| Material | Band gap (eV) |
|---|---|
| K2ZnTe2 | 3.0 |
| K2Ti6O13 | 3.5 |
| K2Fe4O7 | 1.44 |
| KZrCuSe3 | 0.9 |
| K2HgSnSe4 | 2.01 |
| K2Sn2S5 | 2.36 |
| K2Na2Sn3S8 | 2.38 |
| K2Cd(SeO3)2 | 4.77 |
| KCu3S2 | 1.46 |
| K7NbAs4 | 1.8 |